UGe₃ is a metal, with no band gap.

UCoAl is a metallic conductor, and has no band gap.